BaZr0.5Sn0.5O3 is characterized by a bandgap of 4.2 eV.

Ba2CdTeO6 ($E_g$ = 3.3 eV) is a wide-gap material.